Mg2Ge0.4Si0.6 is a semiconductor with a band gap of approximately 0.75 eV. Tb2Al3Si2 is a metal, with no band gap.